The gap of silver tetrathiophosphate is 2.43 eV.

In3As1.989P1.011 exhibits a gap of around 0.7 eV.